Table 2. Band gap of some solids
Material	$E_g$ (eV)
LaMg₆Ga₆S₁₆	3.0
SnBi₂S₄	0.54
Cs₂InP₂S₇	3.24
CuPb₁₃Sb₇S₂₄	1.44
NaYbS₂	2.7
CoSbS	0.69
Cs₂Hg₃S₄	2.81
NbS₃ (P21/m)	0.38
Ag₂BaSiS₄	2.2
AgAlS₂	3.13